It takes 4.88 eV to lift an electron across the energy gap of (Al0.11Ga0.89)2O3.

For AlTh2, the energy gap is zero.

Another example is CuAlS2, with an energy gap of 3.5 eV.

AlP's energy gap is approximately 2.45 eV.